The energy gap is 0 eV for SrPd2P2, 1.0 eV for yttrium(III) phosphide, 0.17 eV for As0.72P0.28 and 1.58 eV for CaCd2P2.